For Li3InP2, $E_g$ = 1.99 eV.

Ba4In8Sb16 and CuInTe2 have band gaps of 0.1 and 0.95 eV, respectively.

Ba2YInSe5 ($E_g$ = 2.31 eV) is a semiconductor.